K3AgSn3Se8's band gap is 1.8 eV.

E_g(SnSe0.8Te0.2) = 0.6 eV.